Measured properties

Researchers measured SrGa4 (I4/mmm, 120 K) and found that its unit cell is a = 4.447 Å, c = 10.73 Å, 21.22 Å³ per atom.
When AcClO (P4/nmm) is measured, the unit cell is a = 4.25 Å, c = 7.08 Å.
When Tb3Pd6Sb5 (Pmmn, polycrystal) is measured, the unit cell is c = 9.766 Å.
Researchers measured CuInS0.4Se1.6 (I-42d, 300 K) and found that its unit cell is a = 5.731 Å, c = 11.521 Å.
Researchers measured Li2SiO3 (Cmc21) and found that its unit cell is c = 4.66 Å.
Researchers measured Li3FeN2 (Ibam, powder) and found that its unit cell is a = 4.872 Å, b = 9.677 Å, c = 4.792 Å.
When Ni2P2O7 (P21/c) is measured, the unit cell is b = 9.913 Å.
When Na2ZrSi2O7 (P-1) is measured, the unit cell is 12.61 Å³ per atom.